CeAuSb2 is metallic, so its band gap is 0 eV.

Cs3AuP2Se8 has a band gap of 2.24 eV.

BeAu has a band gap of 0 eV. It is a metal.

The band gap of RbAu(IO3)4 is about 2.5 eV.